NdVO4 (zircon) has a bandgap of approximately 3.72 eV. What is the bandgap of NdCuO2? It is 3.14 eV. Nd4(GeS4)3 (Eg = 2.62 eV) is a semiconductor. NdCrO3 is characterized by a bandgap of 3.1 eV. Eg(Lu0.5Nd0.5VO4) = 3.65 eV. Consider Nd4Se3O4, which has a bandgap of 1.87 eV. Nd is a metallic conductor, and has no bandgap. The bandgap of NdS is 0 eV, as it is metallic. The bandgap of Nd2Sn2O7 is approximately 3.5 eV. Take the bandgap of NdCuTeO to be 2.26 eV.